The bandgap is 2.92 eV for Na2CaV4O12 and 0 eV for Ca3Ir4Ge4.